Cs2TeBr6 is a semiconductor. Its band gap is around 2.2 eV.

Cs2LiYBr6 has a band gap of 5.7 eV.

AsSBr has a band gap of 2.5 eV.

Another example is Cs2SnCl4.25Br1.75, with a band gap of 3.77 eV.